Measured properties

[experimental] SeO2 (P42/mbc): unit cell = a = 8.353 Å, c = 5.051 Å, 14.68 Å³ per atom
[experimental] Cs2Sn0.959Te0.041Cl6 (Fm-3m): unit cell = a = 10.394 Å
[experimental] NaYS2 (R-3m, 302 K): unit cell = a = 3.96 Å, c = 19.867 Å, 22.49 Å³ per atom
[experimental] K2Sr(SO4)2 (R-3m, powder): unit cell = a = 5.463 Å, c = 20.843 Å
[experimental] Li2.12Mn3Ni0.88O8 (P4332): unit cell = a = 8.167 Å
[experimental] RbH2I3O9 (P1, 293 K): unit cell = 15.07 Å³ per atom
[experimental] Zn4B6SO12 (I-43m, 200 K): unit cell = a = 7.636 Å, 9.68 Å³ per atom
[experimental] Ca3Si2O7 (P21/c): unit cell = 13.35 Å³ per atom
[experimental] EuPtIn (Pnma): unit cell = a = 7.469 Å, b = 4.473 Å, c = 8.435 Å
[experimental] Cu2MnSnS4 (I-42m, powder, 295 K): unit cell = a = 5.52 Å, c = 10.812 Å
[experimental] MgCuAs (Pnma): unit cell = a = 13.46 Å, b = 3.954 Å, c = 7.396 Å, 16.40 Å³ per atom
[experimental] C10H7CaN3O5 (P212121, 298 K): unit cell = a = 6.764 Å, b = 9.543 Å, c = 16.524 Å, 10.26 Å³ per atom
[experimental] Tl2Te3 (C2/c): unit cell = a = 13.275 Å, b = 6.562 Å, c = 7.918 Å
[experimental] NH7CdC3O2Cl2 (Pna21, 293 K): unit cell = a = 6.939 Å, b = 12.945 Å, c = 7.971 Å, 11.19 Å³ per atom
[experimental] NaLiTe (Pnma, powder): unit cell = c = 8.406 Å
[experimental] CaNi3 (R-3m, trigonal PuNi3 type): unit cell = a = 5.044 Å, c = 24.44 Å
[experimental] LuH1.96N0.02 (Fm-3m): unit cell = a = 5.034 Å
[experimental] NdPd2P2 (I4/mmm, powder): unit cell = a = 4.12 Å, c = 9.88 Å
[experimental] NaSbMoO5 (P21/c): unit cell = 15.97 Å³ per atom
[experimental] K2AgSb (C2221): unit cell = a = 10.44 Å
[experimental] LaNiC2 (Amm2, orthorhombic CeNiC2 type, 300 K): unit cell = a = 3.957 Å, b = 4.561 Å, c = 6.199 Å
[experimental] ScH14C4N2F5 (Ibam, 93 K): unit cell = a = 9.353 Å, b = 11.433 Å, c = 8.226 Å, 8.46 Å³ per atom
[experimental] BaO (Fm-3m, powder): unit cell = a = 5.52 Å
[experimental] Ba2SrIrO6 (R-3m, 298 K): unit cell = a = 6.069 Å, c = 14.704 Å, 15.63 Å³ per atom